It takes about 1.41 eV to lift an electron across the band gap of SnS0.4Se1.6.

CsCdTbSe3 (E_g = 2.67 eV) is a semiconductor.

For GaSe0.32Te0.68, the band gap is approximately 1.77 eV.

The band gap in germanium(II) selenide amounts to 1.16 eV.

Zn0.25Mn0.75Ga2Se4 possesses a band gap of 2.52 eV.

Hafnium(IV) selenide (HfSe2) exhibits a band gap of 1.13 eV.

LaBiSSeO is a semiconductor with a band gap of 0.5 eV.

What is the band gap of Li2CdSnSe4? It is 2.2 eV.

Consider arsenic selenide (As2Se3), which has a band gap of about 2.1 eV.

Silicon diselenide (SiSe2) is a semiconductor whose band gap is about 2.4 eV.